Ba₃Sc₂Cu₂Se₂O₅'s band gap is approximately 3.09 eV. For Ba₂Si₅N₈, the band gap is 4.43 eV. BaFe₄As₁₂ is a metallic conductor, and has no band gap. Ba₃Sc₂Cu₂S₂O₅ (Eg = 3.27 eV) is a wide-gap material. For BaRu₂As₂, the band gap is zero. Ba₂Mn₂Sb₂O possesses a band gap of about 0.59 eV. The band gap in Ba₂B₅O₉Cl amounts to around 6.56 eV. The band gap of Cu₂BaSnSe₂S₂ is 1.63 eV. Consider BaSrTa₂(NO₂)₂, which has a band gap of 1.95 eV. BaHgSe₂ (Eg = 1.56 eV) is a semiconductor.